Some typical values of the bandgap are 0.2 eV for PbBi2Te4, 0 eV for Nb3Pb, 4.27 eV for CsPb2Cl5, 2.0 eV for Pb7S2Br10, 1.69 eV for Cu2PbSiS4 and 3.41 eV for lead magnoniobate (Pb3MgNb2O9).